Laboratory data

Measurements on I (Cmce) yield a highest zone-centre phonon of 189.3 cm⁻¹.

By experiment, one obtains for AlSb (F-43m, film) a highest zone-centre phonon of 322 cm⁻¹.

Measurements on Bi0.74Sb1.26Te3 (R-3m, tetradymite-type quintuple-layer alloy, 300 K) yield a highest zone-centre phonon of 153.2 cm⁻¹.

Measurements on LiC12 (P6/mmm) yield a highest zone-centre phonon of 1590 cm⁻¹.

Measurements on Br (Cmce) yield a highest zone-centre phonon of 302 cm⁻¹.

By experiment, one obtains for MgF2 (P42/mnm) a highest zone-centre phonon of 515 cm⁻¹.

By experiment, one obtains for Si0.965Al0.041O2H0.017 (P42/mnm) a highest zone-centre phonon of 959.8 cm⁻¹.

By experiment, one obtains for CuSe (P63/mmc, nanostructure) a highest zone-centre phonon of 260 cm⁻¹.